NaLa(WO₄)₂ is a wide-gap material. Its band gap is around 4.07 eV. $E_g$(NaTaO₃) = 4.0 eV. V₂O₃ is known to have a band gap of around 0.6 eV. For K₂Ce(PO₄)₂, $E_g$ = 2.46 eV.